Y3Os8B6
Energy gap: 0 eV

LuPO4
Energy gap: 8.27 eV

YP
Energy gap: 1.0 eV

P2Pd3S8
Energy gap: 2.12 eV